Some typical values of the forbidden gap are 0 eV for Ti2Co, 0 eV for CeCoGe2, 0 eV for PuCoGa5, 0 eV for Pd0.5Co0.5, 3.55 eV for CoGa2O4, 1.32 eV for Co0.6Zn0.4Fe2O4, 0 eV for Y2Co17, 1.8 eV for Co2O3, 1.31 eV for ZnFe4CoO8 and 0 eV for Co3Si.